compound	value (experimental) [A per unit Te atomic fraction]
SnTe (Fm-3m, powder): Slope of the cubic lattice constant of Sn-deficient Sn(1-d)Te with the Te atomic fraction y = 1/(2-d), in a = 6.3278 A - 3.54(y - 0.5). Negative means that the lattice shrinks as Sn vacancies are added	-3.54